{"formula": "V15Pt (Im-3m)", "source": "measured", "shear modulus [GPa]": 61.7}
{"formula": "LuPO4 (I41/amd)", "source": "measured", "shear modulus [GPa]": 73.3}
{"formula": "ZnSb (Pbca, at 300 K, from ultrasonic elastic constants)", "source": "measured", "shear modulus [GPa]": 32.2}
{"formula": "SiO2 (P42/mnm)", "source": "measured", "shear modulus [GPa]": 228}